Measured properties

K2Cu3As4O12 (C2/m) | measured | unit cell 13.99 Å³ per atom
CsSi (P-43n, 293 K) | measured | unit cell a = 13.51 Å, 38.53 Å³ per atom
C14H18GeI6N2 (Ccc2, 150 K) | measured | unit cell a = 8.411 Å, b = 34.575 Å, c = 8.316 Å, 14.75 Å³ per atom
FeNi2BO5 (Pbam) | measured | unit cell a = 9.2 Å, b = 12.21 Å, c = 3.006 Å, 9.38 Å³ per atom
GdCrO3 (Pnma, polycrystal, 295 K) | measured | unit cell a = 5.508 Å, b = 7.615 Å, c = 5.325 Å
YbRh1.76Co0.24Si2 (I4/mmm) | measured | unit cell a = 3.997 Å, c = 9.836 Å
Na8Fe2O7 (P21/c) | measured | unit cell 13.60 Å³ per atom
Sb2Cl5F4 (C2/c) | measured | unit cell 24.00 Å³ per atom
AlH3 (Cmcm, powder) | measured | unit cell a = 6.47 Å, b = 11.117 Å, c = 6.562 Å
C25H18N4OS (P-1, 295 K) | measured | unit cell 10.79 Å³ per atom
PbBi2Se4 (R-3m) | measured | unit cell a = 4.16 Å, c = 39.2 Å
CsSnBr0.99Cl2.01 (Pm-3m) | measured | unit cell a = 5.664 Å
ZrB12 (Fm-3m, cubic UB12 type) | measured | unit cell a = 7.407 Å
PrBS3 (Pna21, 295 K) | measured | unit cell a = 7.543 Å, b = 6.013 Å, c = 8.886 Å, 20.15 Å³ per atom
FeH9C6S6O3 (P21/c, 295 K) | measured | unit cell 14.14 Å³ per atom
Ba2YCu3O7 (Pmmm) | measured | unit cell a = 3.816 Å, b = 3.882 Å, c = 11.655 Å, 13.28 Å³ per atom
PC6F15 (R-3, 100 K) | measured | unit cell a = 13.459 Å, c = 10.811 Å, 12.85 Å³ per atom
CH3N3 (P21/c, 93 K) | measured | unit cell 8.79 Å³ per atom
LuP3O9 (I-43d, 296 K) | measured | unit cell a = 14.692 Å, 15.25 Å³ per atom
TiPbO3 (P4mm) | measured | unit cell a = 3.9 Å, c = 4.151 Å, 12.63 Å³ per atom
Ti0.99375Cr0.00625O2 (P42/mnm) | measured | unit cell c = 2.952 Å
BiMn7O12 (Cm, powder, monoclinic quadruple perovskite, Im setting, 300 K) | measured | unit cell a = 7.545 Å, c = 7.536 Å
HfV2Ga4 (I4/mmm) | measured | unit cell a = 6.432 Å, c = 5.19 Å
Al3Sc (Pm-3m, L12 ordered cubic, 300 K) | measured | unit cell a = 4.103 Å